Tricalcium dinitride (Ca3N2) is characterized by a band gap of approximately 1.55 eV. Ca5As2(NH)2's band gap is approximately 2.01 eV. Zn0.07Ga0.93N0.93O0.07's band gap is around 2.89 eV. Vanadium(III) nitride is a metal, with no band gap.